BaZr0.96Fe0.04O3
Band gap: 3.4 eV

cadmium ferrite
Band gap: 2.3 eV

GdFe2BiO6
Band gap: 1.8 eV

Ca2FeClO3
Band gap: 2.19 eV

iron orthoniobate (FeNbO4)
Band gap: 2.05 eV

Tm2Fe3Si5
Band gap: 0 eV